ZnCu1.6Ag0.4SnSe4 is a semiconductor. Its energy gap is 0.95 eV.

AgBi₃S₅ has a 0.6 eV energy gap.